| Material | Band gap (eV) |
|---|---|
| antimony tritelluride (Sb2Te3) | 0.3 |
| Sr2Sb2Se3O2 | 1.72 |
| cadmium monoantimonide (CdSb) | 0.45 |
| lanthanum monoantimonide | 0 |
| Cs3Bi1.6Sb0.4Br9 | 2.52 |
| ScPdSb | 0.23 |
| RbSb | 0.88 |
| Cu3SbSe4 | 0.31 |
| ZrIrSb | 1.9 |
| Rb4CuSb2Cl12 | 0.9 |